- MgScAlO4 (R-3m): unit cell (measured) a = 3.246 Å, c = 25.135 Å
- BaSn2 (P-3m1, EuGe2-type hexagonal (hP3)): unit cell (measured) a = 4.652 Å, c = 5.546 Å